Thulium (Tm) is a metal, with no band gap.

Thulium orthochromite is characterized by a band gap of 3.29 eV.